Experimental results

According to lab measurements, Cs2PtCl6 (Fm-3m, powder) has a highest zone-centre phonon of 335 cm⁻¹.

In the laboratory, CaMg(SiO3)2 (C2/c, powder) shows a highest zone-centre phonon of 1074 cm⁻¹.

According to lab measurements, BaCa(CO3)2 (P21/m, 295 K) has a highest zone-centre phonon of 1511 cm⁻¹.

According to lab measurements, Sb2Se3 (Pnma, at 300 K, by Raman spectroscopy, on a single crystal) has a highest zone-centre phonon of 213 cm⁻¹.

In the laboratory, Na5Dy(WO4)4 (I41/a, powder) shows a highest zone-centre phonon of 935 cm⁻¹.

According to lab measurements, K2PdCl4 (P4/mmm, powder) has a highest zone-centre phonon of 332 cm⁻¹.

According to lab measurements, Se (P3121, powder, chain-structured selenium) has a highest zone-centre phonon of 236 cm⁻¹.

In the laboratory, H5C3N2BrO (P21/c) shows a highest zone-centre phonon of 3136 cm⁻¹.

According to lab measurements, In2O3 (Ia-3, powder, cubic bixbyite, 300 K) has a highest zone-centre phonon of 628 cm⁻¹.

According to lab measurements, Mg(OH)2 (P-3m1, powder, brucite) has a highest zone-centre phonon of 3697 cm⁻¹.

In the laboratory, Bi2Te2Se (R-3m, at 10 K, by Raman scattering, on a single crystal) shows a highest zone-centre phonon of 155 cm⁻¹.

In the laboratory, FeF2 (P42/mnm) shows a highest zone-centre phonon of 494 cm⁻¹.

According to lab measurements, Ba3CaNb2O9 (P-3m1, powder, 295 K) has a highest zone-centre phonon of 820.5 cm⁻¹.

According to lab measurements, SmMnO3 (Pnma) has a highest zone-centre phonon of 606.6 cm⁻¹.

According to lab measurements, GaP (F-43m, zinc blende) has a highest zone-centre phonon of 367 cm⁻¹.

According to lab measurements, Hg0.751Cd0.249Se (F-43m) has a highest zone-centre phonon of 178.9 cm⁻¹.

According to lab measurements, In0.52Ga0.48As (F-43m, 295 K) has a highest zone-centre phonon of 254 cm⁻¹.

According to lab measurements, TiFeBi0.9Nd0.1PbO6 (P4mm) has a highest zone-centre phonon of 687.4 cm⁻¹.

In the laboratory, InNbO4 (P2/c, powder) shows a highest zone-centre phonon of 817 cm⁻¹.

According to lab measurements, Ba2CaWO6 (Fm-3m, powder) has a highest zone-centre phonon of 838 cm⁻¹.

In the laboratory, K3TaO8 (I-42m, powder) shows a highest zone-centre phonon of 833 cm⁻¹.

According to lab measurements, ZnGeAs2 (I-42d) has a highest zone-centre phonon of 276 cm⁻¹.

According to lab measurements, Na2C2 (I41/acd, powder) has a highest zone-centre phonon of 1845 cm⁻¹.

In the laboratory, ZrGeTe4 (Cmc21) shows a highest zone-centre phonon of 240.8 cm⁻¹.